Experiment gives Sr3Fe2O7 (I4/mmm, give or take 0.11, the in-plane moment of an elliptical helix, smaller along c, at 10 K, by neutron diffraction, on a single crystal, for Fe) an ordered moment of 3.58 μB. Experiment gives Tb3Co3.25Al0.75 (Cmcm, for Tb, 1.5 K) an ordered moment of 8.5 μB. Experiment gives ScMn2SbO6 (R3, powder, for Mn, 4 K) an ordered moment of 4.62 μB. Experiment gives Sb1.931Cr0.069Te3 (R-3m, doped, tetradymite, for Cr, 2 K) an ordered moment of 3.12 μB. Experiments find that UCu4.25Al7.75 (I4/mmm, for U, 1.6 K) has an ordered moment of 1.6 μB. Experiment gives AsN2U2 (P-3m1, at 4 K, by neutron diffraction, for U) an ordered moment of 1.6 μB. Experiment gives ZrMn6Ge6 (P6/mmm, powder, for Mn, 300 K) an ordered moment of 2.06 μB. Experiments find that Mn(SbO2)2 (P42/mbc, powder, for Mn) has an ordered moment of 4.52 μB. Experiments find that CeRhGe3 (I4mm, the amplitude of a spin-density wave, at 1.5 K, by neutron diffraction, on a powder, for Ce) has an ordered moment of 0.45 μB. Experiment gives PrCo2P2 (I4/mmm, at 1.5 K, by neutron diffraction, on a polycrystal, for Co) an ordered moment of 0.82 μB. Experiments find that BaCoSO (Cmcm, powder, orthorhombic, BaZnSO type, for Co) has an ordered moment of 2.75 μB. Experiment gives UAs (Fm-3m, for U) an ordered moment of 2.25 μB. Experiments find that TiMnO3 (R-3, powder, for Mn, 4.2 K) has an ordered moment of 4.55 μB. Experiment gives CsFe2Se3 (Cmcm, at 4 K, by neutron diffraction, on a single crystal, for Fe) an ordered moment of 1.71 μB. Experiments find that CeCu2Si2 (I4/mmm, roughly, at a low temperature, by neutron diffraction, in crystals that order, where others only superconduct, for Ce) has an ordered moment of 0.1 μB. Experiments find that NpS (Fm-3m, for Np) has an ordered moment of 0.7 μB. Experiments find that YbNi4P2 (P42/mnm, ceramic, tetragonal ZrFe4Si2 type, for Yb, 0.06 K) has an ordered moment of 0.05 μB. Experiment gives MnGe (P213, powder, B20, for Mn) an ordered moment of 1.81 μB. Experiment gives CrCl3 (R-3, for Cr, 5.5 K) an ordered moment of 2.86 μB. Experiment gives Ca2FeReO6 (P21/c, powder, monoclinic double perovskite, low-temperature phase 1, for Fe, 2 K) an ordered moment of 4 μB. Experiments find that NdCuSn (P63mc, powder, for Nd) has an ordered moment of 2.2 μB. Experiment gives UPt3 (P63/mmc, for U) an ordered moment of 0.02 μB. Experiment gives Ni2InSbO6 (R3, powder, trigonal corundum-related Ni3TeO6 type, for Ni, 1.7 K) an ordered moment of 1.89 μB. Experiment gives CoCl2 (R-3m, for Co) an ordered moment of 3 μB. Experiment gives MnNi (P4/mmm, give or take 0.3, by neutron diffraction, for Mn) an ordered moment of 3.8 μB. Experiment gives Ti0.96Fe2.04 (P63/mmc, for Fe, 4 K) an ordered moment of 1.256 μB. Experiments find that LaFeAsO0.98F0.02 (Cmme, doped, orthorhombic low-temperature phase, for Fe, 2 K) has an ordered moment of 0.59 μB. Experiment gives Fe3BO5 (Pnma, powder, low-temperature charge-ordered ludwigite, doubled c, for Fe, 10 K) an ordered moment of 2.74 μB. Experiments find that CrBr3 (R-3, extrapolated to 0 K, by neutron diffraction, on a powder, for Cr) has an ordered moment of 2.74 μB. Experiment gives CoNi3 (Fm-3m, for Co) an ordered moment of 1.9 μB. Experiments find that NdCo2P2 (I4/mmm, powder, for Nd, 2 K) has an ordered moment of 2.78 μB. Experiment gives Ni3(SeO3)3H2O (P-1, powder, triclinic selenite hydrate, for Ni, 2 K) an ordered moment of 2 μB.